Co₂GeO₄ is known to have a bandgap of approximately 3.16 eV.

For CoP₃, the bandgap is 0.43 eV.